lanthanum(III) molybdate
Band gap: 3.6 eV

Sr2CaMoO6
Band gap: 2.7 eV

Mo0.5Tc0.5
Band gap: 0 eV

Bi2Mo2O9
Band gap: 3.1 eV

Mo4Ru2Se8
Band gap: 1.3 eV

LaFe0.5Mo0.5O3
Band gap: 2.03 eV